Ba3LaNb3O12 is known to have an energy gap of 4.07 eV. The valence and conduction bands of NbS3 (P21/m) are separated by about 0.38 eV. What is the energy gap of K3Li2Nb5O15? It is 3.2 eV. The accepted value for the energy gap of Cu3NbS3.4Se0.6 is 2.44 eV. NbO is a metal, with no energy gap. YNbO4 is characterized by an energy gap of about 4.4 eV. What is the energy gap of MgNb2O6? It is 4.2 eV. Nb3Pb has an energy gap of 0 eV. It is a metal. NbSe3 has an energy gap of 0 eV. It is a metal. LiNb0.94Ta0.06O3 possesses an energy gap of 3.87 eV.